With a gap of approximately 1.1 eV, AgTlS₂ is a semiconductor.

It takes around 0.43 eV to lift an electron across the gap of Ag₈GeTe₆.

AgCdAsS₃ has a wider gap (2.2 eV) than Ag₂SnSe₃ (0.81 eV).

How wide is the gap in AgTe? It's around 0.73 eV.

The gap of AgIn₅Te₈ (alloy) is 0.99 eV.

Ag₂WO₄ has a gap of about 3.21 eV.

AgGaGe₂Se₆ is a semiconductor with a gap of 2.15 eV.

The gap is 3.38 eV in Ag₂MoO₄, against 2.44 eV in Cs₂TiAg₂S₄.